Values from experiment

According to lab measurements, CaGeO3 (Pnma, polycrystal, 300 to 525 K) has a linear thermal expansion coefficient of 10.3 10⁻⁶/K. According to lab measurements, P (Cmce, powder, along c, 300 to 706 K) has a linear thermal expansion coefficient of 6.5 10⁻⁶/K. In the laboratory, AlAs (F-43m, 300 K) shows a linear thermal expansion coefficient of 4.28 10⁻⁶/K. According to lab measurements, AlSi2HO6 (P-1, powder, 298 K) has a linear thermal expansion coefficient of 7.33 10⁻⁶/K. In the laboratory, CuZn2InSe4 (F-43m, powder, sphalerite, cation-disordered, 300 K) shows a linear thermal expansion coefficient of 9 10⁻⁶/K. In the laboratory, Y2Si2O7 (C2/m, polycrystal, 295 to 1523 K) shows a linear thermal expansion coefficient of 5.2 10⁻⁶/K. In the laboratory, SrTiO3 (Pm-3m, on heating from room temperature, by x-ray diffraction, on a single-crystal substrate) shows a linear thermal expansion coefficient of 9.9 10⁻⁶/K. In the laboratory, Sr2TaAlO6 (Fm-3m, 300 K) shows a linear thermal expansion coefficient of 9.7 10⁻⁶/K. In the laboratory, FeSn (P6/mmm, powder, in the basal plane, 280 K) shows a linear thermal expansion coefficient of 19 10⁻⁶/K. According to lab measurements, NdVO4 (I41/amd, powder, zircon type, in the basal plane, 303 to 1173 K) has a linear thermal expansion coefficient of 3.44 10⁻⁶/K. According to lab measurements, Cd (P63/mmc, polycrystal, 298 K) has a linear thermal expansion coefficient of 30.8 10⁻⁶/K. According to lab measurements, LaNiO3 (R-3c, polycrystal, 56.5% dense, 298 to 1223 K) has a linear thermal expansion coefficient of 13.7 10⁻⁶/K. According to lab measurements, BiCrTeO6 (P-31c, 295 to 923 K) has a linear thermal expansion coefficient of 5.33 10⁻⁶/K. According to lab measurements, WB2 (P63/mmc, powder, along c, 300 K) has a linear thermal expansion coefficient of 4.2 10⁻⁶/K. According to lab measurements, MgCoSiO4 (Pnma, 295 to 1273 K) has a linear thermal expansion coefficient of 11.7 10⁻⁶/K. According to lab measurements, Ti0.911Nb0.089 (Cmcm, orthorhombic alpha'' martensite, along a, 323 to 873 K) has a linear thermal expansion coefficient of 25.7 10⁻⁶/K. According to lab measurements, YAl2.997Cr0.003B4O12 (R32, doped, huntite, 300 to 1073 K) has a linear thermal expansion coefficient of 6.45 10⁻⁶/K. According to lab measurements, Sb (R-3m, in the basal plane, 295 K) has a linear thermal expansion coefficient of 7.68 10⁻⁶/K. According to lab measurements, La2.81Te4 (I-43d, 295 K) has a linear thermal expansion coefficient of 15 10⁻⁶/K. In the laboratory, V2AlC (P63/mmc, powder, in the basal plane, 298 to 1073 K) shows a linear thermal expansion coefficient of 9.1 10⁻⁶/K. In the laboratory, Na (Im-3m, 298 K) shows a linear thermal expansion coefficient of 71 10⁻⁶/K. According to lab measurements, KZnF3 (Pm-3m, 295 K) has a linear thermal expansion coefficient of 15 10⁻⁶/K. In the laboratory, UNiGe (Pnma, polycrystal, along c, 300 K) shows a linear thermal expansion coefficient of 17 10⁻⁶/K. In the laboratory, Mo0.544V0.456 (Im-3m, 310 to 1273 K) shows a linear thermal expansion coefficient of 8.244 10⁻⁶/K.